| Material | Bandgap (eV) |
|---|---|
| CsGaS₃ | 2.78 |
| Cs2SnCl2.68Br3.32 | 3.55 |